For LuSi, the band gap is zero.

CePtSi has a band gap of 0 eV. It is a metal.

KEuSiS4 is a semiconductor whose band gap is 1.72 eV.

The band gap of SiBiTe3 is 0.25 eV.